Eg(CdYb2S4) = 2.5 eV.

The forbidden gap of FeAsS is 0.78 eV.

Consider La2O2SO4, which has a forbidden gap of 5.3 eV.

What is the forbidden gap of GeS2? It is 3.4 eV.

Nb2CS2 is a metallic conductor, and has no forbidden gap.

For KAg2PS4, the forbidden gap is 2.92 eV.

Another example is Pb2GeS4, with a forbidden gap of around 2.29 eV.

The forbidden gap of Pb2P2S6 is 2.57 eV.

ZnS0.7O0.3 is a wide-gap material with a forbidden gap of 3.1 eV.

The forbidden gap of Zn3(PS4)2 is about 3.3 eV.